The gap of LuGa3 is 0 eV, as it is metallic. Lutetium(III) phosphate possesses a gap of 8.27 eV. What is the gap of lutetium bismuthide (LuBi)? It has none, as it is a metal. The gap of LuRh2 is 0 eV, as it is metallic. LuRhO3 ($E_g$ = 2.2 eV) is a semiconductor. Ge10Ir4Lu5 has no gap: it is a metal.